GaP0.2As0.8
Band gap: 1.65 eV

MgGa2Se4 (I-4)
Band gap: 2.96 eV

NdGa2
Band gap: 0 eV

cadmium selenogallate
Band gap: 2.43 eV

In0.14Ga0.86Sb
Band gap: 0.55 eV

GaV
Band gap: 0 eV